Going from As0.72P0.28 to MnAs₃H₄S₆N, the gap rises from 0.17 eV to 2.08 eV. What is the gap of SrCu₂As₂? It has none, as it is a metal. For Ga0.877In0.123As0.112Sb0.888, E_g = 0.58 eV. Ba122 (BaFe₂As₂) is a metal, with no gap. AsI₃(S₈)₃ has a 2.31 eV gap. Cu₃AsS₃ is characterized by a gap of around 1.0 eV. PrZnAsO is a semiconductor. Its gap is around 1.9 eV. The valence and conduction bands of germanium monoarsenide are separated by 0.8 eV. NaSnAs is a semiconductor with a gap of 0.65 eV.